- Er7Te2Au2 (C2/m, 293 K): unit cell (measured) 26.43 Å³ per atom